| composition | highest zone-centre phonon [cm⁻¹], experimental |
|---|---|
| KNbO3 (Amm2, ceramic, orthorhombic perovskite, 300 K) | 600 |
| WSi2 (I4/mmm, film) | 450 |
| LiOH (P4/nmm, powder) | 3680 |
| Sn3PO5F (P21/c, powder) | 1040 |
| AgBr (Fm-3m, 25 K) | 85 |
| NiCN2 (P63/mmc, powder) | 2040 |
| FeH2SO5 (C2/c, powder, 295 K) | 3390 |
| LiCoMnO4 (Fd-3m) | 652 |
| Na2O2 (P-62m, powder) | 794 |
| Ca0.98Mn0.02WO4 (I41/a, nanostructure) | 904 |
| Bi2Se2Te (R-3m, rhombohedral tetradymite, mixed Se/Te outer layers) | 165 |
| CoFe2O4 (Fd-3m, powder, cubic inverse spinel) | 682 |
| TeO2 (P41212, at 85 K, by Raman scattering, on a single crystal) | 786 |
| Al2CoO4 (Fd-3m, powder) | 751 |
| NdVO4 (I41/amd) | 871 |
| PbO2 (P42/mnm) | 653 |
| Ba2CaOsO6 (Fm-3m, powder, 80 K) | 796 |
| Ba3Ta2ZnO9 (P-3m1, polycrystal) | 806 |
| CoCr2O4 (Fd-3m, 300 K) | 688 |
| HgTe (F-43m, film, zinc blende, 1.5 K) | 116 |
| BaCO3 (Pnma) | 1520 |
| K4HgP2 (R-3m, powder) | 341 |
| Sb2Se3 (Pnma, film, orthorhombic) | 210 |
| HfNCl (R-3m) | 633 |